Take the bandgap of Sr₂ZnSn₂OS₆ to be approximately 3.52 eV. The bandgap is 1.8 eV in SrNbO₂N, against 1.76 eV in SrPbO₃. Take the bandgap of Ba0.35Sr0.65Si2 to be about 1.15 eV. Sr₄Sc₂O₆Ni₂P₂ is a metallic conductor, and has no bandgap. The bandgap in Sr₁₈Ge₉O₅S₃₁ amounts to around 3.61 eV.